It takes 1.59 eV to lift an electron across the band gap of copper manganese tin sulfide. Strontium orthostannate (Sr2SnO4) (Eg = 4.6 eV) is a wide-gap material.